Experimental results

composition	value (experimental) [at.% Ni]
Ir (Fm-3m): Critical Ni content for the onset of ferromagnetism when Ni replaces Ir in the disordered fcc Ir-Ni solid solution (paramagnetic with less Ni, ferromagnetic at low temperature with more)	81